Another example is thallium tetrathiophosphate (Tl3PS4), with an energy gap of 2.2 eV. The valence and conduction bands of KSbP2S6 are separated by about 2.9 eV. Eg(iron diphosphide) = 0.37 eV. Consider NH4H2PO4, which has an energy gap of about 6.8 eV. The energy gap of cadmium tin diphosphide (1.17 eV) is narrower than that of Rb4Pb(PSe4)2 (2.22 eV).